- Al2O3 (C2/m, powder): Slope dc/dx of the lattice constant c of monoclinic (AlxGa1-x)2O3 with the Al cation fraction x, from a linear fit on the Ga-rich side; negative means c shrinks as Al replaces Ga, and so grows as Ga replaces Al: value (lab-measured) -0.17 A per unit Al fraction x